Cu3NbS3.2Se0.8 is a semiconductor with a forbidden gap of 2.43 eV. Another example is GeS, with a forbidden gap of 1.65 eV. Another example is ZnBaOS, with a forbidden gap of 3.9 eV. With a forbidden gap of 1.84 eV, SbSI is a semiconductor. Going from SrTmCuS3 to MgAl2S4, the forbidden gap rises from 2.57 eV to 4.14 eV. La0.92Bi1.08S3 is a semiconductor with a forbidden gap of 0.98 eV. The conduction band of CaFeOS lies approximately 1.43 eV above its valence band. EuS is a semiconductor whose forbidden gap is approximately 1.65 eV. Ba2BiInS5 has a 1.55 eV forbidden gap.